The energy gap is 2.17 eV in Na₄SnSe₄, against 1.1 eV in InSbSe₃.

The energy gap in CsAgSe₄ amounts to around 1.63 eV.

BaGa₂SnSe₆ ($E_g$ = 1.95 eV) is a semiconductor.

It takes 2.1 eV to lift an electron across the energy gap of As₂Se₃.

LaBiSSeO is characterized by an energy gap of around 0.5 eV.